Some typical values of the band gap are 0.26 eV for BaBiTe3, 0.58 eV for Ge8Sb2Te11, 2.36 eV for ZnS0.5Te0.5, 0 eV for USbTe, 3.79 eV for ThNCl, 0 eV for ThTl3, 0 eV for Th, 0 eV for ThIr, 0 eV for Co3Th7 and 0 eV for SeTh.